Some typical values of the band gap are 0.4 eV for thallium bismuth disulfide, 2.14 eV for TlSn2I5, 2.06 eV for Tl2TeBr6, 0 eV for thulium, 2.01 eV for CsCdTmTe3 and 5.4 eV for thulia (Tm2O3).